Consider Li₂PtO₃, which has a gap of 2.3 eV.

PtS₂ is a semiconductor whose gap is approximately 0.95 eV.